The bandgap is 1.5 eV for Pb₅Sb₈S₁₇, 4.05 eV for Mg(SbO₃)₂, 1.7 eV for Sb₂S₃, 0.4 eV for ZnSnSb₂, 2.4 eV for TiIrSb, 2.4 eV for AgSbO₃ (ilmenite), 0 eV for Na(FeSb₃)₄, 1.1 eV for CuSbSe₂, 2.22 eV for SbSBr and 2.44 eV for Y₂GdSbO₇.